NbNi2Ga has a band gap of 0 eV. It is a metal.

The band gap of ferrous niobate is around 2.08 eV.

Samarium orthoniobate (SmNbO4) is a wide-gap material. Its band gap is 4.95 eV.

Strontium bismuth niobium oxide is a wide-gap material. Its band gap is approximately 3.43 eV.

For Cs2Nb4O11, the band gap is approximately 3.7 eV.

Nb2SnO6 is a semiconductor with a band gap of approximately 2.3 eV.